What is the band gap of nickel monoboride (NiB)? It has none, as it is a metal.

What is the band gap of diboron trioxide? It is approximately 9.0 eV.

For manganese monoboride, the band gap is zero.

B2Ir3Th is a metal (Eg = 0 eV).

With a band gap of 10.33 eV, strontium tetraborate is an insulator.

What is the band gap of diboron trisulfide (B2S3)? It is 3.7 eV.